Some typical values of the gap are 2.05 eV for ScCuS₂, 3.93 eV for ScCuCa0.05O2, 6.4 eV for Gd₃Sc₂Ga₃O₁₂ and 0 eV for B₁₂Sc.